SrGa2O4 (E_g = 4.7 eV) is a wide-gap material. The accepted value for the bandgap of SrIr4In2Ge4 is approximately 0.25 eV. The bandgap in BaSrInO3F amounts to approximately 4.08 eV. The accepted value for the bandgap of Ba0.5Sr0.5Nb2O6 is 3.4 eV. The conduction band of Sr2ZnSn2OS6 lies about 3.52 eV above its valence band. Sr2Nb2O7 has a 3.9 eV bandgap. The conduction band of Ba0.6Sr0.4TiO3 lies about 3.1 eV above its valence band. SrLaCuS3 is a semiconductor. Its bandgap is around 1.86 eV. SrCu2O2 has a 3.3 eV bandgap. Consider Sr5Ta4O15, which has a bandgap of 4.75 eV.